| Material | E_g (eV) |
|---|---|
| V3PN | 0 |
| P3Pd7 | 0 |
| RbPbPSe4 | 2.07 |
| BaNb2P2O11 | 3.55 |
| Cs3AuP2Se8 | 2.24 |
| P (black) | 0.3 |